Table 2. Band gap of some solids
Material	Eg (eV)
Cr3Ru	0
CrSbS3	0.9
TbCrO3	3.27
AgCrO2	1.68